The valence and conduction bands of SrZnSnSe4 are separated by 2.14 eV.

RhSe3 and InSb2Se4Br have band gaps of 0.7 and 1.35 eV, respectively.

The valence and conduction bands of Sr3Ge2O4Se3 are separated by approximately 2.96 eV.

It takes around 0.58 eV to lift an electron across the band gap of KPbBiSe3.

The band gap of Ta2Se is 0 eV, as it is metallic.